Some typical values of the bandgap are 2.85 eV for SmHfO2N and 5.8 eV for hafnium oxide.